Table 5. Band gap of some solids
Material	E_g (eV)
Mn4Ta2O9	3.5
MnB	0